Table 1. Band gap of some solids
Material	E_g (eV)
H4Pb3C4Br4O4	3.71
lithium bromide (LiBr)	7.6
cadmium(II) bromide	4.5
CsPb2Br5	3.4
Cs2Sn0.5Ti0.5Br6	1.82
Hg2TeBr3	2.03